Ge0.946Sn0.054 (E_g = 0.61 eV) is a semiconductor.

Barium stannate is known to have a band gap of approximately 3.1 eV.

Cu2BaSnS4 (E_g = 1.95 eV) is a semiconductor.

The band gap of K2Hg3Sn2S8 is 2.4 eV.

How wide is the band gap in CsSnCl0.3Br2.7? It's 1.87 eV.

CoSn has no band gap: it is a metal.

Pd2Sn is a metal, with no band gap.

Take the band gap of stannous telluride to be 0.18 eV.

CdSnSBr2 has a 2.72 eV band gap.

NaSnP exhibits a band gap of around 0.95 eV.